Some typical values of the band gap are 3.21 eV for Zn2NCl, 3.35 eV for LaHfO2N, 0 eV for NbN0.8 and 4.68 eV for Sr2Si5N8.